How wide is the band gap in Cs3BAs2? It's around 1.8 eV. With a band gap of 8.3 eV, cesium chloride is an insulator. Cs2PbI2Cl2 is characterized by a band gap of 3.04 eV. Cesium antimony iodide (Cs3Sb2I9) is a semiconductor whose band gap is 2.04 eV. CsSc(SeO3)2 is an insulator whose band gap is around 5.2 eV. Cs3Bi2Br4.44I4.56 exhibits a band gap of 2.13 eV. Cs2Au2Br6 has a band gap of 1.6 eV. Take the band gap of cesium hexaiodotitanate (Cs2TiI6) to be around 1.02 eV. Cs2SnCl4.86Br1.14 has a wider band gap (4.03 eV) than CsCuCe2S6 (2.0 eV).